| formula | unit cell, lab-measured |
|---|---|
| CaFe(SiO3)2 (C2/c, powder, 1.4 K) | a = 9.843 Å, b = 9.007 Å, c = 5.24 Å |
| NH17GdC6P2O13 (P-1, 293 K) | 9.55 Å³ per atom |
| Gd3NiSi2 (Pnma) | c = 11.325 Å |
| SnH4C5SNClO (P-1, 150 K) | 13.88 Å³ per atom |
| SiO2 (P42/mnm, powder) | a = 4.178 Å, c = 2.666 Å |
| SiO2 (P3221) | a = 4.913 Å, c = 5.405 Å, 12.55 Å³ per atom |
| H12C6SN2 (P-1, 296 K) | 9.37 Å³ per atom |
| Ni0.598Cu0.398Al (Pm-3m) | a = 2.907 Å |
| TbZnAsO (P4/nmm, powder) | a = 3.957 Å, c = 8.841 Å |
| MoOPO4 (P4/n, tetragonal) | a = 6.204 Å, c = 4.3 Å |
| Mg0.931Cr0.138Si0.931O3 (Pnma) | c = 4.821 Å |
| NiSi (Pnma, powder) | a = 5.182 Å, b = 3.334 Å, c = 5.619 Å |
| Zn2P3H17C4N2O12 (Pc, 295 K) | 9.29 Å³ per atom |
| Ta3P (P42/n, powder) | a = 10.156 Å, c = 5.015 Å |
| NdCrO4 (I41/amd, powder) | a = 7.311 Å |
| BiSCl (Pnma, powder) | a = 7.75 Å, b = 3.994 Å, c = 9.976 Å |
| SrAsH3O5 (Pbca) | a = 7.436 Å, b = 8.481 Å, c = 14.348 Å, 11.31 Å³ per atom |
| TbCoO3 (Pnma) | a = 5.398 Å, b = 7.424 Å, c = 5.202 Å, 10.42 Å³ per atom |
| C9H5FNO2 (P21/c, 293 K) | 10.41 Å³ per atom |
| Sm3GaFeS7 (P63, 293 K) | a = 9.788 Å, c = 6.099 Å, 21.08 Å³ per atom |
| KF (Fm-3m) | a = 5.35 Å |
| La5Re3NiO16 (P-1, powder, 295 K) | c = 10.159 Å |
| PbBr2 (Pnma) | a = 8.059 Å, b = 4.732 Å, c = 9.54 Å, 30.32 Å³ per atom |
| LuPd3 (Pm-3m) | a = 4.029 Å, 16.35 Å³ per atom |